Pd3Sn2 is a metal (Eg = 0 eV). Sr2SnS5 is characterized by a band gap of 2.38 eV. The band gap of SnS1.62Se0.38 (1.79 eV) is narrower than that of Cs2ZnSn3Se8 (2.12 eV). What is the band gap of Bi2Sn2O7? It is 2.75 eV. Bi12SnO20 is a semiconductor whose band gap is about 2.86 eV. Consider SrCdSnS4, which has a band gap of approximately 2.05 eV. The accepted value for the band gap of SrSn0.8Al0.2O3 is 4.0 eV. Cs2SnCl5.6Br0.4 is known to have a band gap of 3.87 eV. For Tl2Sn(AsSe3)2, the band gap is around 1.08 eV.